Band gap
- CsNdNb2O7: 3.64 eV
- NdCuO2: 3.14 eV